For LiH₃(SeO₃)₂, the bandgap is approximately 4.9 eV. C₂₄H₅₆BiI₉N₄ possesses a bandgap of 1.58 eV. The accepted value for the bandgap of Zn₂BHO₄ is 5.33 eV. SiH0.8O0.1Cl0.1 ($E_g$ = 2.53 eV) is a semiconductor.